Band gap
- CoGe2: 0 eV
- CoSe2: 0 eV
- CoSb3: 0.23 eV
- Cr23C6: 0 eV
- Bi2CrO6: 2.05 eV
- FeCr2O4: 2.5 eV
- CuSnCrS4: 0.9 eV
- CrFeO3: 1.67 eV
- Cr2B5: 0 eV
- CrPS4 (C2): 2.0 eV